Table 3. Bandgap of some solids
Material	$E_g$ (eV)
ScV0.3P0.7O4	3.94
TbV₂BiO₈	2.62